{"formula": "C5H6AgClN4O6 (P-1, 295 K)", "source": "lab-measured", "unit cell": "11.02 Å³ per atom"}
{"formula": "P4O6 (P21/m)", "source": "lab-measured", "unit cell": "a = 6.43 Å, b = 7.887 Å, c = 6.812 Å"}
{"formula": "Bi14PdBr16 (P-1)", "source": "lab-measured", "unit cell": "35.04 Å³ per atom"}
{"formula": "AlPH11C4NO4F (P-1, 293 K)", "source": "lab-measured", "unit cell": "9.65 Å³ per atom"}
{"formula": "BiFe0.5Sc0.5O3 (Ima2, polar orthorhombic perovskite, Ima2 setting, 300 K)", "source": "lab-measured", "unit cell": "a = 7.884 Å, b = 5.754 Å, c = 5.808 Å"}
{"formula": "FeH12C2S2N6O8F (C2/c, 293 K)", "source": "lab-measured", "unit cell": "9.69 Å³ per atom"}
{"formula": "NiAl (Pm-3m, polycrystal)", "source": "lab-measured", "unit cell": "a = 2.875 Å"}
{"formula": "Mn3O4 (I41/amd, powder, 300 K)", "source": "lab-measured", "unit cell": "a = 5.759 Å, c = 9.466 Å"}